Some typical values of the band gap are 3.7 eV for SbTaO4 and 3.55 eV for Ca3V2O8.